The band gap in holmium(III) oxide amounts to 5.3 eV.

Yttrium tantalate (YTaO₄)'s band gap is 5.1 eV.